The conduction band of thorium nitride fluoride lies 3.0 eV above its valence band.

Neptunium nitride is a metallic conductor, and has no band gap.